ZnLa2Se4 is characterized by an energy gap of around 1.86 eV.

ZnYb2S4 is characterized by an energy gap of approximately 2.5 eV.

It takes 2.7 eV to lift an electron across the energy gap of Sr2ZnMoO6.

Ni3ZnN is metallic, so its energy gap is 0 eV.

YbCdSn is a metallic conductor, and has no energy gap.

NaYbO2 is a wide-gap material whose energy gap is about 4.5 eV.